| Compound | Bandgap (eV) |
|---|---|
| C22H22N2O2S2 | 2.73 |
| Pu2C3 | 0 |